CdDy2S4 has a 2.5 eV band gap.

How wide is the band gap in HfS1.81Te0.19? It's approximately 0.88 eV.

MnAs3H4S6N is a semiconductor with a band gap of 2.08 eV.

EuScCuS3 is a semiconductor with a band gap of 1.63 eV.

The band gap in SrTmCuS3 amounts to 2.57 eV.

Sm4GaSbS9 has a 2.23 eV band gap.

La5As2S9Cl3 is a semiconductor. Its band gap is 2.87 eV.

Ag6PS5Br is a semiconductor. Its band gap is around 1.95 eV.

The band gap of Ni3Bi2S2 is 0 eV, as it is metallic.

The accepted value for the band gap of Cu2HgGeS4 is 1.6 eV.